Ta is a metal (E_g = 0 eV).

For TaON (P21/c), the bandgap is 2.4 eV.

Ta₂Se has no bandgap: it is a metal.

The accepted value for the bandgap of Mn₄Ta₂O₉ is 3.5 eV.

CrTaO₄ possesses a bandgap of 2.82 eV.

The accepted value for the bandgap of TaCuS₃ is 1.24 eV.

Ta₂Re₃ is a metal, with no bandgap.

The bandgap of Sr₂Ta₂O₇ is approximately 4.6 eV.

For Ta₃Be₂, the bandgap is zero.

AgNb0.35Ta0.65O3 has a 3.0 eV bandgap.